CaTa4O11
Gap: 4.4 eV

TaGe0.5Si1.5
Gap: 0 eV

Ta2Re3
Gap: 0 eV

Ta0.5Hf0.5N0.5O1.5
Gap: 2.27 eV

ZnTa2O6
Gap: 4.36 eV

Ta2N
Gap: 0 eV